Laboratory data

[measured] CdS (P63mc, 300 K): Pressure coefficient dE/dP of the excitonic absorption edges of wurtzite CdS at 300 K; positive means the edge rises with pressure (47 +/- 3 meV per GPa): value = 47 meV/GPa
[measured] WS2 (P63/mmc): Hydrostatic pressure coefficient dE/dP of the B exciton (the higher, split-off direct transition at K, not the indirect fundamental gap) of bulk WS2, at room temperature up to about 1.7 GPa; positive means the energy rises with pressure; uncertainty 3 meV/GPa: value = 36 meV/GPa
[measured] Ga2HgSe4 (I-4): High-pressure slope dEg/dP of the direct band gap of defect-chalcopyrite HgGa2Se4 under nominally hydrostatic compression (not biaxial strain), linear fit above 14 GPa, uncertainty 2 meV/GPa; negative means the gap narrows on further compression (data of Manjón et al. 2010): value = -7 meV/GPa
[measured] Mg0.3Zn0.7O (P63mc, wurtzite, 300 K): dEg/dP of the direct gap, x about 0.3: value = 29 meV/GPa